Some typical values of the energy gap are 2.5 eV for RbTaN₂ and 0 eV for TaBe₁₂.